Values from experiment

formula	standard entropy (experimental) [J/(mol K)]
Tb (P63/mmc, 298.15 K)	73
GaSb (F-43m, 298.15 K)	76
Fe2(SO4)3 (P21/c, powder, monoclinic, 298.15 K)	306
Cs2O (R-3m, 298.15 K)	147
PbO (P4/nmm, 298.15 K)	66
Be2SiO4 (R-3, 298.15 K)	63
CuInSe2 (I-42d, 298.15 K)	158
GdF3 (Pnma, 298.15 K)	115
NaYF4 (P-6, 298.15 K)	143
MgCr2O4 (Fd-3m, polycrystal, 298.15 K)	118
NaVO3 (C2/c, 298 K)	114
MnO2 (P42/mnm, 298.15 K)	53
ZnCr2O4 (Fd-3m, 298.15 K)	127
MnCl2 (R-3m, 298.15 K)	118
CsPbI3 (Pnma, powder, delta (room-temperature polymorph), 298.15 K)	295
AgCl (Fm-3m, 298.15 K)	96